Band gap
- La3Sb4Au3: 0.15 eV
- zirconium dodecaboride (ZrB12): 0 eV